Li2PbSiS4 has a 2.51 eV forbidden gap.

CuSbPbS1.5Se1.5 ($E_g$ = 1.06 eV) is a semiconductor.

Pb0.1Cd0.9I2 has a 2.96 eV forbidden gap.

SrPbO3 is known to have a forbidden gap of about 1.76 eV.